The band gap in MnC2(SN)2 amounts to 4.2 eV.

Elemental manganese is a metallic conductor, and has no band gap.

AgMnO2 is a semiconductor. Its band gap is 1.43 eV.

Consider Ba2Mn2Sb2O, which has a band gap of approximately 0.59 eV.

Consider MnCdTe2, which has a band gap of 2.1 eV.

The band gap of bismuth manganese trioxide (BiMnO3) is 0.9 eV.